CeYbS3 has a wider band gap (1.3 eV) than Bi2Te1.5S1.5 (0.2 eV).